{"formula": "PdSb2Tb (P4/nmm, at 1.4 K, by neutron diffraction, on a powder)", "source": "measured", "magnetic order": "antiferromagnetic"}
{"formula": "PrCoGe3 (I4mm, down to 0.03 K, on a single crystal)", "source": "measured", "magnetic order": "none"}
{"formula": "CsFeF3 (P63/mmc, at 4.2 K, from the magnetisation, on a single crystal)", "source": "measured", "magnetic order": "ferrimagnetic"}
{"formula": "ErNi2B2C (Immm, orthorhombic low-temperature magnetic phase)", "source": "measured", "magnetic order": "antiferromagnetic"}
{"formula": "La1.667Sr0.333NiO4 (I4/mmm, K2NiF4-type tetragonal, spin-charge stripe ordered, 2 K)", "source": "measured", "magnetic order": "antiferromagnetic"}
{"formula": "ErSn1.1Ge0.9 (Cmcm, ZrSi2-type orthorhombic)", "source": "measured", "magnetic order": "antiferromagnetic"}
{"formula": "CeB2C2 (P4/mbm, sinusoidally modulated, k = (0.167, 0.167, 0.114), at 4.7 K, by neutron diffraction, on a powder)", "source": "measured", "magnetic order": "antiferromagnetic"}
{"formula": "UIn3 (Pm-3m, in a type-II pattern, by perturbed angular correlation, on a polycrystal, at low temperature)", "source": "measured", "magnetic order": "antiferromagnetic"}
{"formula": "CoSi (P213, down to 5.5 K, by vibrating-sample magnetometry, on single crystals)", "source": "measured", "magnetic order": "none"}
{"formula": "Mn23Tb6 (Fm-3m, from the saturation moments)", "source": "measured", "magnetic order": "ferrimagnetic"}
{"formula": "EuMg2Sb2 (P-3m1, trigonal CaAl2Si2-type, 6.6 K)", "source": "measured", "magnetic order": "antiferromagnetic"}
{"formula": "ErGaPt (Pnma, in a sine-modulated pattern, at 1.5 K, by neutron diffraction)", "source": "measured", "magnetic order": "antiferromagnetic"}
{"formula": "PrCo2B2C (I4/mmm, of the Pr moments, for Pr)", "source": "measured", "magnetic order": "antiferromagnetic"}
{"formula": "(NH4)2ReF6 (P-3m1, trigonal)", "source": "measured", "magnetic order": "antiferromagnetic"}
{"formula": "CeErS3 (Pnma, down to 2 K, by magnetic susceptibility, on a powder)", "source": "measured", "magnetic order": "none"}
{"formula": "Ce2CuGe6 (Amm2, from magnetic and electrical properties, on a single crystal)", "source": "measured", "magnetic order": "antiferromagnetic"}
{"formula": "NaMnCl3 (R-3, by magnetic susceptibility and heat capacity, at low temperature)", "source": "measured", "magnetic order": "antiferromagnetic"}
{"formula": "EuCr2As2 (I4/mmm, of the Cr moments, in a G-type pattern, for Cr)", "source": "measured", "magnetic order": "antiferromagnetic"}
{"formula": "Ce2RhIn8 (P4/mmm, in an incommensurate pattern, at low temperature)", "source": "measured", "magnetic order": "antiferromagnetic"}
{"formula": "GdRuGe (Pnma, of the Gd moments, at 5 K, by magnetisation measurements, on an arc-melted sample, for Gd)", "source": "measured", "magnetic order": "ferromagnetic"}
{"formula": "NaCr(SiO3)2 (C2/c, at 1.5 K, by neutron diffraction, on a powder)", "source": "measured", "magnetic order": "antiferromagnetic"}
{"formula": "FeTe2O5Br (P21/c, monoclinic layered)", "source": "measured", "magnetic order": "antiferromagnetic"}
{"formula": "TlFeSe2 (C2/m, collinear, by magnetic susceptibility, on a single crystal)", "source": "measured", "magnetic order": "antiferromagnetic"}
{"formula": "MnO (Fm-3m, in ferromagnetic (111) sheets, each antiparallel to the next, at 5 K, by neutron diffraction, on a powder)", "source": "measured", "magnetic order": "antiferromagnetic"}
{"formula": "NaCrS2 (R-3m, in a helical pattern, at 4.2 K, by neutron diffraction, on a powder)", "source": "measured", "magnetic order": "antiferromagnetic"}
{"formula": "Gd (P63/mmc, hexagonal close packed)", "source": "measured", "magnetic order": "ferromagnetic"}
{"formula": "DyNiC2 (Amm2, of the Dy moments, by magnetic susceptibility, on a polycrystal, at low temperature, for Dy)", "source": "measured", "magnetic order": "antiferromagnetic"}
{"formula": "NpCo2 (Fd-3m, of the Np moments, down to 4 K, by magnetisation and neutron diffraction, for Np)", "source": "measured", "magnetic order": "antiferromagnetic"}
{"formula": "MnV2O6 (C2/m, of the Mn moments, down to 5 K, by magnetisation measurements, on a polycrystal, for Mn)", "source": "measured", "magnetic order": "antiferromagnetic"}
{"formula": "Dy2Ni12P7 (P-6, of the Dy moments, down to 2 K, by SQUID magnetometry, for Dy)", "source": "measured", "magnetic order": "ferromagnetic"}
{"formula": "TbNi2P2 (I4/mmm, of the Tb moments, with k = (1/2, 0, 1/2), by neutron diffraction, on a powder, at low temperature, for Tb)", "source": "measured", "magnetic order": "antiferromagnetic"}
{"formula": "FeNi (P4/mmm)", "source": "measured", "magnetic order": "ferromagnetic"}